Measured properties

Researchers measured C10H8O5 (P-1, 150 K) and found that its unit cell is 10.29 Å³ per atom. Researchers measured TbNiGe (Pnma, 293 K) and found that its unit cell is a = 6.922 Å. Researchers measured Sb2AuF12 (P-1) and found that its unit cell is a = 5.3 Å, b = 5.438 Å, c = 8.768 Å. Researchers measured Sr2NBr0.41I0.59 (R-3m) and found that its unit cell is a = 3.974 Å, c = 22.533 Å. Researchers measured BiSbTe2 (P-3m1) and found that its unit cell is a = 4.33 Å, c = 23.95 Å. Researchers measured FeSnH12O6F6 (R-3) and found that its unit cell is a = 9.826 Å, c = 10.106 Å, 10.83 Å³ per atom. Researchers measured C25H28F2N2S (P-1, 293 K) and found that its unit cell is 9.86 Å³ per atom. When Sr3ScNiO6 (R-3c, powder) is measured, the unit cell is a = 9.659 Å, c = 10.855 Å. Researchers measured NdCrO4 (I41/amd) and found that its unit cell is a = 7.305 Å, c = 6.394 Å, 14.22 Å³ per atom. Researchers measured Cd2Cu(PO4)2 (P-1, 295 K) and found that its unit cell is a = 4.798 Å, b = 5.58 Å, c = 6.722 Å. When TmMn6Ge6 (P6/mmm) is measured, the unit cell is a = 5.207 Å, c = 8.143 Å, 14.71 Å³ per atom. Researchers measured U (Cmcm) and found that its unit cell is a = 2.854 Å, b = 5.869 Å, c = 4.955 Å, 20.75 Å³ per atom. Researchers measured BP2H8C2NO8 (P-1, 291 K) and found that its unit cell is 8.84 Å³ per atom. When CuH6AuC5N3O (P21/c, 273 K) is measured, the unit cell is 12.58 Å³ per atom. When VPt (Pmma) is measured, the unit cell is b = 2.69 Å. Researchers measured ZrBr (R-3m) and found that its unit cell is a = 3.503 Å, c = 28.071 Å, 24.86 Å³ per atom. Researchers measured Mn0.95Co0.05NiGe (P63/mmc) and found that its unit cell is a = 4.082 Å, c = 5.398 Å. When Fe1.3Al0.7 (Pm-3m, 295 K) is measured, the unit cell is a = 2.894 Å. Researchers measured SrS (Fm-3m) and found that its unit cell is a = 6.01 Å, 27.14 Å³ per atom. Researchers measured KDyP2H4O9 (P21/c, 293 K) and found that its unit cell is 12.06 Å³ per atom. Researchers measured SiH9C3N2Cl3 (P21/c) and found that its unit cell is 12.25 Å³ per atom. Researchers measured CaV2O5 (Pmmn) and found that its unit cell is c = 4.89 Å. Researchers measured GdNiH3SO7 (Pnma, 223 K) and found that its unit cell is a = 7.091 Å, b = 7.244 Å, c = 10.379 Å, 10.25 Å³ per atom. When FeSe (P4/nmm, tetragonal PbO-type) is measured, the unit cell is a = 3.784 Å, c = 5.502 Å.